[measured] FeCo (Pm-3m, 295 K): Magnitude of the tetragonal magnetoelastic coupling constant |b1| of Fe50Co50 at room temperature (approximate): the uniaxial magnetic anisotropy energy induced per unit of small tetragonal strain (strain along [001] less the transverse strain); the sign is not given: value = 34 MJ/m3